KSb
Band gap: 0.9 eV

gold diantimonide (AuSb2)
Band gap: 0 eV

Ag5SbS4
Band gap: 1.6 eV

RbHgSbSe3
Band gap: 1.75 eV

palladium antimonide
Band gap: 0 eV

Ga0.938In0.062As0.059Sb0.941
Band gap: 0.64 eV